The conduction band of Ba2SnS3F2 lies 3.21 eV above its valence band.

The bandgap of LaS0.108Se0.892F is about 2.23 eV.

LiBa2InS4 is a wide-gap material with a bandgap of 3.05 eV.

Consider LaTmS3, which has a bandgap of about 1.6 eV.

Strontium sulphide has a wider bandgap (4.1 eV) than Cd2Hg2Br2S2 (2.41 eV).

The accepted value for the bandgap of Cu0.88Ga0.815Ge0.17S2 is 2.15 eV.

The conduction band of Zn0.07Cd0.93S lies 2.5 eV above its valence band.

The bandgap in La5Ti2CuS5O7 amounts to around 1.9 eV.

With a bandgap of 1.5 eV, Cu3LuS3 is a semiconductor.